{"formula": "Li (Im-3m): Approximate heat absorbed when Li's low-temperature close-packed martensite reverts to bcc at ambient pressure, H(bcc) minus H(martensite), deduced with some assumptions; the source calls the martensite hexagonal close-packed, and later work indexes it as faulted 9R (R-3m)", "source": "experimental", "value [cal/g atom]": 14}